GeS0.79Se0.21's band gap is approximately 1.49 eV. Rb2Hg6S7 ($E_g$ = 1.55 eV) is a semiconductor. For Cu0.665Ga0.635Ge0.36S2, the band gap is approximately 2.28 eV. EuCu2SiS4 is characterized by a band gap of around 2.36 eV.